Laboratory data

- CaZn11 (I41/amd, polycrystal, 608 K): Solid solubility limit of Mg in CaZn11 at 335 °C, as a share of all atoms: Mg replaces Zn up to this amount (about one Zn atom in 11) while Ca stays at 8.3 at.%: value (experimental) 8.4 at.% Mg